It takes approximately 2.1 eV to lift an electron across the energy gap of YTaN2O.

Zinc cyanamide (ZnCN2)'s energy gap is 4.32 eV.

Bi2O2(OH)(NO3) has an energy gap of 3.24 eV.

For lutetium(III) nitride (LuN), Eg = 1.6 eV.